It takes approximately 3.65 eV to lift an electron across the energy gap of Lu0.5Nd0.5VO4. TaV₂ is a metal (Eg = 0 eV). For V₃Re, the energy gap is zero. Lu0.5Pr0.5VO4 is a wide-gap material whose energy gap is 3.21 eV. Ti0.9375V0.0625O2 is characterized by an energy gap of 2.91 eV. CeVO₄ is a semiconductor. Its energy gap is 1.8 eV.